Table 7. Band gap of some solids
Material	Eg (eV)
Ca2BN2Cl	3.99
Cs2In2Cl6	3.0
cesium tin(IV) chloride (Cs2SnCl6)	3.9
rubidium chloride (RbCl)	8.29
hafnium chloronitride (HfNCl)	3.5
Cs2NaVCl6	2.64